GaCuO2 (Pna21) is known to have a band gap of 1.47 eV.

NaAl(MoO4)2 is characterized by a band gap of around 4.5 eV.